The band gap is 1.38 eV for RuS1.96, 0 eV for URuAl, 0.8 eV for RuPAs, 1.36 eV for RuS1.95, 0.4 eV for Sr(RuO3)2, 2.53 eV for LaS0.813Se0.187F, 1.41 eV for CsCu5S3, 0.15 eV for CuIr2S4, 1.0 eV for ytterbium monosulfide (YbS) and 2.7 eV for Na6Pb3(PS4)4.